{"formula": "LaZn2 (Imma, give or take 0.061, at 298 K, by solution calorimetry in tin)", "source": "lab-measured", "formation enthalpy [kJ/mol]": -101}
{"formula": "LiClO4 (Pnma, at 298 K, by solution calorimetry)", "source": "lab-measured", "formation enthalpy [kJ/mol]": -380}
{"formula": "MgWO4 (P2/c, 298 K)", "source": "lab-measured", "formation enthalpy [kJ/mol]": -1517}
{"formula": "CaBr2 (Pnnm, 298.15 K)", "source": "lab-measured", "formation enthalpy [kJ/mol]": -683}
{"formula": "FeCo2Ge (Fm-3m, give or take 0.022, at 298 K, by direct synthesis calorimetry)", "source": "lab-measured", "formation enthalpy [kJ/mol]": -46}
{"formula": "AlP (F-43m, 298 K)", "source": "lab-measured", "formation enthalpy [kJ/mol]": -160}
{"formula": "Cu6As4S9 (P1, 298 K)", "source": "lab-measured", "formation enthalpy [kJ/mol]": -434.7}
{"formula": "TmPt3 (Pm-3m, give or take 0.022, by direct synthesis calorimetry)", "source": "lab-measured", "formation enthalpy [kJ/mol]": -364}
{"formula": "BaSeO4 (Pnma, powder, 298 K)", "source": "lab-measured", "formation enthalpy [kJ/mol]": -1168}
{"formula": "CaMnO3 (Pnma, powder)", "source": "lab-measured", "formation enthalpy [kJ/mol]": -1238}
{"formula": "Ni3Si2 (Cmc21)", "source": "lab-measured", "formation enthalpy [kJ/mol]": -228}
{"formula": "CaSiO3 (P-1, 298 K)", "source": "lab-measured", "formation enthalpy [kJ/mol]": -1635}
{"formula": "NpO2 (Fm-3m, at 298 K)", "source": "lab-measured", "formation enthalpy [kJ/mol]": -1079}
{"formula": "Rb2S (Fm-3m, 298 K)", "source": "lab-measured", "formation enthalpy [kJ/mol]": -362}
{"formula": "SiMo3 (Pm-3n, 298 K)", "source": "lab-measured", "formation enthalpy [kJ/mol]": -118.4}
{"formula": "Li2TiO3 (C2/c, 298 K)", "source": "lab-measured", "formation enthalpy [kJ/mol]": -1670}
{"formula": "Sb2O3 (Fd-3m, 298 K)", "source": "lab-measured", "formation enthalpy [kJ/mol]": -715.9}
{"formula": "Mo3Si (Pm-3n, 298 K)", "source": "lab-measured", "formation enthalpy [kJ/mol]": -116.4}
{"formula": "Y3Al5O12 (Ia-3d, 298 K)", "source": "lab-measured", "formation enthalpy [kJ/mol]": -7177}
{"formula": "BaSi (Cmcm, powder)", "source": "lab-measured", "formation enthalpy [kJ/mol]": -100.2}
{"formula": "WO2 (P21/c, 298 K)", "source": "lab-measured", "formation enthalpy [kJ/mol]": -589.6}
{"formula": "AsS (P21/c, at 298 K, by fluorine bomb calorimetry)", "source": "lab-measured", "formation enthalpy [kJ/mol]": -34.5}
{"formula": "CaSn3 (Pm-3m, give or take 0.044, at 298 K)", "source": "lab-measured", "formation enthalpy [kJ/mol]": -180}
{"formula": "TeO2 (Pbca, powder, 298.15 K)", "source": "lab-measured", "formation enthalpy [kJ/mol]": -320.7}